C8H22N2O20
Band-gap energy: 4.01 eV

Ti3GaO
Band-gap energy: 0 eV

ThSO
Band-gap energy: 2.22 eV

YBa2Cu3O6
Band-gap energy: 1.7 eV